Laboratory data

Experiments find that Cs2SnCl6 (Fm-3m, powder) has a unit cell of a = 10.392 Å. Experiment gives YbMn6Ge6 (P6/mmm, powder, 300 K) a unit cell of a = 5.199 Å, c = 8.112 Å. Experiments find that Mo0.8Ta0.2Se2 (P63/mmc) has a unit cell of a = 3.325 Å, c = 12.86 Å. Experiments find that In4Te3 (Pnnm) has a unit cell of a = 12.749 Å. Experiments find that C12H7FO3 (P-1, 170 K) has a unit cell of 9.89 Å³ per atom. Experiments find that LaSb2 (Cmce, powder, 300 K) has a unit cell of a = 6.335 Å, b = 6.213 Å, c = 18.55 Å. Experiment gives NiH12SO10 (P41212) a unit cell of a = 6.785 Å, c = 18.288 Å, 8.77 Å³ per atom. Experiment gives Nd2Fe14.95Cr2.05 (R-3m, rhombohedral Th2Zn17-type, hexagonal setting, 300 K) a unit cell of a = 8.565 Å, c = 12.475 Å.